Ca2BN2Cl
Gap: 3.99 eV

BiTeCl
Gap: 0.7 eV

Gd2Cl3
Gap: 0.85 eV

SiH0.8O0.1Cl0.1
Gap: 2.53 eV